AlF3
Bandgap: 11.0 eV

LaSeF (P4/nmm)
Bandgap: 2.2 eV